Table 4. Band gap of some solids
Material	Eg (eV)
RhSeCl	1.4
IrSe₂	1.0
Sn₂P₂Se₆	1.73
Pb0.88Ge0.12Se	0.28
SnS0.3Se0.7	0.91
La₂SnSe₅	1.65